Some typical values of the band-gap energy are 3.28 eV for ErCrO₃, 3.1 eV for SbNbO₄, 0.17 eV for Dy₂Mo₂O₇, 4.1 eV for Li₂WO₄, 7.4 eV for H₂O and 3.71 eV for Sr₂NiTeO₆.